{"formula": "LiCoPO4 (Pnma, by magnetometry and neutron diffraction, on a single crystal)", "source": "experimental", "Néel temperature [K]": 21.6}
{"formula": "FeCl2 (R-3m)", "source": "experimental", "Néel temperature [K]": 24}
{"formula": "CeAl (Cmcm, by susceptibility and heat capacity, on a single crystal)", "source": "experimental", "Néel temperature [K]": 10}
{"formula": "NdRhSn (P-62m, before ferromagnetic order sets in at 7.6 K, from anomalies in bulk properties, on a single crystal)", "source": "experimental", "Néel temperature [K]": 9.8}
{"formula": "TbCoO3 (Pnma, of the Tb moments, by neutron diffraction, on a powder, for Tb)", "source": "experimental", "Néel temperature [K]": 3.3}
{"formula": "HoOs2Si2 (I4/mmm, by neutron diffraction)", "source": "experimental", "Néel temperature [K]": 15.8}
{"formula": "VCrMoO7 (P-1, of the Cr moments, from the heat capacity, on a pressed pellet, for Cr)", "source": "experimental", "Néel temperature [K]": 26.5}
{"formula": "MnReO4 (P2/c, by SQUID magnetometry)", "source": "experimental", "Néel temperature [K]": 275}